Cd(LuS₂)₂ exhibits a band gap of 2.5 eV.

The band gap in Ga₄SnS₇ amounts to 3.1 eV.

For thallium monosulfide, E_g = 0.9 eV.

The band gap of AgBi(PS₃)₂ is 1.7 eV.